How wide is the band gap in CdSnSBr2? It's 2.72 eV.

The band gap in CaCd2P2 amounts to about 1.58 eV.